Sr2ZnO2Cl2 has a 3.66 eV gap. SrPt2 is a metallic conductor, and has no gap. The conduction band of SrGa2Te4 lies 0.93 eV above its valence band. Consider Sr2ZnTeO6, which has a gap of 4.14 eV. What is the gap of Sr3.00N0.92O0.060Sb1.00? It is about 1.15 eV. SnSe is known to have a gap of about 0.9 eV. Cs2Sn0.25Ti0.75Br6's gap is approximately 1.81 eV. Sn2S3 is a semiconductor with a gap of 1.1 eV. For SnTe, $E_g$ = 0.18 eV. Take the gap of CsSnCl1.5Br1.5 to be 2.26 eV.